| Crystal | Band gap (eV) |
|---|---|
| HfS1.66Se0.34 | 1.73 |
| Cu2.07Zn1.06Ge0.86Si0.10Se4 | 1.36 |
| SnS1.62Se0.38 | 1.79 |
| CsCdYSe3 | 2.54 |
| germanium(II) selenide | 1.16 |
| Nd4Se3O4 | 1.87 |
| Cu2CeSe3 | 0.22 |
| K2EuSiSe5 | 2.0 |
| SnS0.3Se0.7 | 0.91 |
| CsHgGdSe3 | 2.54 |